The band gap of Zn0.24Ga0.76N0.76O0.24 is 2.78 eV.

Cd0.877Zn0.123Te is characterized by a band gap of about 1.58 eV.

The valence and conduction bands of dizinc titanate (Zn2TiO4) are separated by 3.44 eV.

NdZnAsO is characterized by a band gap of around 1.9 eV.

The accepted value for the band gap of zinc carbodiimide (ZnCN2) is around 4.32 eV.

ZnSc2S4 (Eg = 2.1 eV) is a semiconductor.